UTl3 has a bandgap of 0 eV. It is a metal. The bandgap of Tl2GeTe5 (0.17 eV) is narrower than that of Tl4GeSe4 (1.6 eV). What is the bandgap of Tl4GeS4? It is approximately 2.1 eV. Bi6Tl3 is a metal, with no bandgap. TlBiP2Se6's bandgap is about 1.23 eV. The bandgap of Nb3Tl is 0 eV, as it is metallic. Consider TlPb2Br0.5I4.5, which has a bandgap of 2.39 eV. $E_g$(Tl2InGaTe4) = 0.88 eV. Take the bandgap of TlSe to be about 0.74 eV.